Table 5. Bandgap of some solids
Material	$E_g$ (eV)
Ru2YZn20	0
Na2ZnSe2	2.9